| Material | Eg (eV) |
|---|---|
| Sb2Te3 | 0.3 |
| KHgSb | 0.2 |
| Ge2Sb2Te5 | 0.5 |
| HoNiSb | 0.15 |
| GeSbBiTe4 | 0.2 |
| Sn3Sb2 | 0 |